RbTb2CuSe4 has a 1.62 eV energy gap. Cu2EuGeS4 has an energy gap of 2.32 eV.